AgTe4Au is a metallic conductor, and has no bandgap. Tl2Hg3Te4 exhibits a bandgap of around 0.9 eV. PtTe is a metal (E_g = 0 eV). Tl5Te3 is a metal, with no bandgap. It takes 2.9 eV to lift an electron across the bandgap of VAl(TeO4)2. The bandgap of Cs2TeBr6 is about 2.2 eV. Te possesses a bandgap of approximately 0.33 eV. Consider SnSe0.9Te0.1, which has a bandgap of 0.76 eV. The accepted value for the bandgap of Pb0.94Sn0.06Se0.94Te0.06 is 0.16 eV. For In4Te3, E_g = 0.48 eV.